Cu2Ga2.4ZnS5.6
Band gap: 2.3 eV

Ba2YGaTe5
Band gap: 1.08 eV

Ga2Se3 (sphalerite)
Band gap: 1.98 eV

GaSb
Band gap: 0.7 eV

Na2Ga2SiS6
Band gap: 3.93 eV

GaAs
Band gap: 1.42 eV

GaP0.5As0.5
Band gap: 2.03 eV

RuGa2
Band gap: 0.42 eV

LiGaSiS4
Band gap: 4.11 eV

SrGa2O4
Band gap: 4.7 eV